Table 2. Band gap of some solids
Material	Eg (eV)
Ti3S	0
LaSO	2.56